What is the forbidden gap of CdAg? It has none, as it is a metal.

The forbidden gap of Cd0.245Hg0.755Te is around 0.14 eV.

The accepted value for the forbidden gap of CdI₂ is about 3.5 eV.

The forbidden gap in ZnCdSe₂ amounts to 2.1 eV.